CaPtSi3 has no band gap: it is a metal.

Pt3Th7 is a metallic conductor, and has no band gap.

LaPt3P is a metal, with no band gap.

Li2PtO3 is a semiconductor whose band gap is approximately 2.3 eV.

For Ta3Pt, the band gap is zero.

What is the band gap of CePt2In7? It has none, as it is a metal.

UPt4Ge12 is a metal, with no band gap.

CePt2Si2 has no band gap: it is a metal.

BiPt has no band gap: it is a metal.

LaPt is metallic, so its band gap is 0 eV.